Values from experiment

Ca3AuN (Pm-3m) was studied experimentally, and its unit cell equals a = 4.822 Å, 22.42 Å³ per atom.